Ag (Fm-3m, 295 K): Electrical resistance of silver at a pressure of 0.98 GPa (Bridgman's 1952 pressure scale) divided by its zero-pressure resistance; below 1 means compression lowers it; resistance, not corrected for the sample's change of size by measurement -> value 0.966 1 (ratio R/R0)